The accepted value for the band gap of Mn2O3 is 0.45 eV.

CeMg3 is a metal (Eg = 0 eV).

MgZn has a band gap of 0 eV. It is a metal.

The accepted value for the band gap of Ca0.999Eu0.001MgSi2O6 is 7.9 eV.

How wide is the band gap in MgZn3Te4? It's 2.4 eV.

MgZn5 has a band gap of 0 eV. It is a metal.